{"formula": "SiO2 (C2221, in the basal plane, 928 K): High-frequency (electronic) permittivity of SiO2 in the beta-quartz form (P6222) at 928 K, with the field perpendicular to c (ordinary ray). This is the value for that phase itself, not a difference from C2221 tridymite", "source": "measured", "value [dimensionless (relative permittivity)]": 2.36}